Silver chromium diselenide (AgCrSe2) is a semiconductor. Its gap is approximately 0.5 eV. Chromium(VI) oxide (CrO3) has a gap of around 2.0 eV.